| Compound | $E_g$ (eV) |
|---|---|
| lanthanum orthochromite | 3.21 |
| La2Rh3Ge5 | 0 |
| SrLa4Ti4O15 | 3.82 |
| LaSbSe2O | 1.0 |